compound & method & unit cell \\
\hline
Ce0.98Lu0.02O1.99 (Fm-3m) & experiment & a = 5.411 Å \\
Co1.3Mn1.7Ga (F-43m) & experiment & a = 5.835 Å \\
LiFeSi2O6 (C2/c) & experiment & 10.40 Å³ per atom \\
Ba2ZnSi2O7 (C2/c, 293 K) & experiment & 14.81 Å³ per atom \\
Cs4SiSe4 (P-43n, 293 K) & experiment & a = 14.147 Å, 39.32 Å³ per atom \\
MnGeO3 (C2/c, powder, 298 K) & experiment & a = 9.914 Å, b = 9.273 Å, c = 5.274 Å \\
AgGaS2 (I-42d) & experiment & a = 5.757 Å, c = 10.304 Å \\
ZrB12 (Fm-3m) & experiment & a = 7.388 Å \\
NdPtCd (P-62m, powder) & experiment & c = 4.033 Å \\
Ti0.73Nb0.27 (Im-3m, beta (bcc)) & experiment & a = 3.29 Å \\
YbAuAl (Pnma) & experiment & a = 7.21 Å, b = 4.488 Å, c = 7.732 Å \\
Co0.5Zn0.5Fe2O4 (Fd-3m) & experiment & a = 8.416 Å \\
Sc1.09Y0.91Al6 (Pm-3m) & experiment & a = 4.164 Å \\
Sr6Li2Cr2N8O (P-1) & experiment & 15.15 Å³ per atom \\
HfGeTe (P4/nmm) & experiment & a = 3.87 Å, c = 8.5 Å \\
La4Mn3FeO12 (R-3c) & experiment & a = 5.524 Å, c = 13.387 Å \\
TiH8C4NO10 (P6422, 130 K) & experiment & a = 8.931 Å, c = 10.893 Å, 10.45 Å³ per atom \\
Ba3Pb5 (Cmcm) & experiment & a = 11.154 Å, b = 9.053 Å, c = 11.38 Å, 35.91 Å³ per atom \\
Re7Nb3 (I-43m, cubic alpha-Mn structure, 300 K) & experiment & a = 9.718 Å \\
NaH4C3N3O4 (P-1) & experiment & a = 3.597 Å, b = 9.126 Å, c = 9.234 Å \\
C8H7NO5 (P-1, 298 K) & experiment & 10.26 Å³ per atom \\
Co2Sn (P63/mmc) & experiment & a = 4.109 Å, c = 5.18 Å, 12.62 Å³ per atom \\
H12OsN5Cl3O (I4mm) & experiment & a = 7.372 Å, c = 8.475 Å, 10.47 Å³ per atom \\
C5H14ClN3 (P21/c, 120 K) & experiment & a = 6.969 Å \\
H8C6NO2F (P212121, 150 K) & experiment & a = 6.871 Å, b = 9.145 Å, c = 9.506 Å, 8.30 Å³ per atom \\
Li0.04Ni0.96O (Fm-3m) & experiment & a = 4.175 Å \\
Na3RhCl6 (P-31c, powder) & experiment & a = 6.812 Å, c = 11.92 Å \\
C14H12CuN2O8S2 (P-1, 100 K) & experiment & 10.02 Å³ per atom \\
C10H2CuF12O4 (P-1, 100 K) & experiment & 12.02 Å³ per atom \\
Cs3O (P63/mcm) & experiment & a = 8.78 Å, c = 7.52 Å \\
CdC6O4N2H2 (P21/c, 292 K) & experiment & 11.26 Å³ per atom \\
H4C6SN3O3F9 (P21/c, 100 K) & experiment & 12.43 Å³ per atom \\